NiTi
Bandgap: 0 eV

Ti3Co
Bandgap: 0 eV

Nb0.1Ti0.9
Bandgap: 0 eV

Cs2Sn0.25Ti0.75Br6
Bandgap: 1.81 eV

BaLa4Ti4O15
Bandgap: 3.85 eV

Ti0.9375V0.0625O2
Bandgap: 2.91 eV